BaRh2P2 is a metal, with no energy gap.

BGSe ($E_g$ = 2.64 eV) is a semiconductor.

The energy gap of Ba3GeO is approximately 0.58 eV.

BaCo2Al9 is a metallic conductor, and has no energy gap.